The energy gap is 4.7 eV for lithium tantalate, 3.68 eV for samarium tantalate (SmTaO4), 0 eV for tantalum digermanide, 0 eV for tantalum triselenide, 2.81 eV for Bi2InTaO7, 0 eV for ditantalum silicide, 4.36 eV for zinc tantalate (ZnTa2O6), 4.01 eV for LiNb0.11Ta0.89O3, 2.21 eV for Rb3Ta2AsS11 and 4.61 eV for gallium tantalate.